Table 3. Forbidden gap of some solids
Material	$E_g$ (eV)
Pb2VO2(SeO3)2Cl	2.41
Pb5(VO4)3Cl	2.99
lead carbonate (PbCO3)	4.4
Pb2Ru2O6.5	0
Pb3Se2Br2	1.48
Tl4PbSe3	0.34
TlPb2Br0.5I4.5	2.39
lead bismuth niobate (PbBi2Nb2O9)	2.88
Pb0.94Ge0.06Se	0.28
PbBi2O6	1.92